Cs3Bi2Br6.75Cl2.25
Energy gap: 2.67 eV

CsHgGdSe₃
Energy gap: 2.54 eV

Cs₂Cd₃Te₄
Energy gap: 2.45 eV

Cs₂Tl₂Cl₆
Energy gap: 2.5 eV

Cs₅Cu₃Cl₆I₂
Energy gap: 3.74 eV

Cs₂PtBr₆
Energy gap: 1.88 eV